Researchers measured GaTa4Se8 (F-43m, cubic lacunar spinel, optical conductivity, 300 K) and found that its band gap is 0.1 eV.
When BiSCl (Pnma, powder) is measured, the band gap is 1.9 eV.